For La4FeSb2S10, the bandgap is about 1.0 eV.

Take the bandgap of AgSbS2 to be about 1.72 eV.

How wide is the bandgap in BaZnSnS4? It's approximately 3.25 eV.

It takes around 3.67 eV to lift an electron across the bandgap of ZnS.

Rb6(PS5)(P2S10) and AgGaS2 have bandgaps of 2.3 and 2.7 eV, respectively.